Measured properties

- Fe2P (P-62m): Hydrostatic pressure above which an antiferromagnetic phase appears (below 170 K) in Fe2P, which is ferromagnetic at ambient pressure: value (experimental) 5 kbar
- Ba (Im-3m, 298 K): Equilibrium pressure of the bcc (Ba I) to hcp (Ba II) transition at 25 °C on the NaCl pressure scale (midpoint of compression and release), at which the two phases have equal Gibbs energy; bcc is stable below it and hcp above: value (experimental) 54.7 kbar
- Ba (Im-3m, polycrystal, 298 K): Equilibrium pressure at 25 °C at which bcc barium (Ba I) transforms to hcp barium (Ba II); hcp is the stable phase above this pressure: value (experimental) 56.273 kbar
- C2HgN2 (I-42d): Approximate pressure at which ambient tetragonal Hg(CN)2 (phase I) changes on compression to the closely related molecular phase II; the transition appears to be second order: value (experimental) 2.5 kbar